Table 3. Band gap of some solids
Material	E_g (eV)
Na0.3K0.7Ag2PS4	2.89
GaP	2.26